| Compound | E_g (eV) |
|---|---|
| CdHgC4(SN)4 | 3.27 |
| Hg3TaF6 | 0 |
| Hg3AsS4Cl | 2.41 |
| mercury chromium selenide | 0.84 |
| Hg2Ta2O7 | 1.8 |
| Hg5In2Te8 | 0.7 |
| Hg5Tl7 | 0 |
| CuHgSCl | 1.52 |
| HgSb4S8 | 1.68 |
| Hg3Se2Cl2 | 3.2 |